Band gap
- FeAgO2: 1.82 eV
- Co0.6Zn0.4Fe2O4: 1.32 eV
- Ca2FeClO3: 2.19 eV
- BaFe2Se3: 0.25 eV
- Ba3Fe2O5Cu2S2: 1.03 eV
- BaZr0.92Fe0.08O3: 3.2 eV
- Fe: 0 eV
- PbFe2Te4: 0.55 eV
- BaFe2S3: 0.16 eV
- FeAsSe: 0.6 eV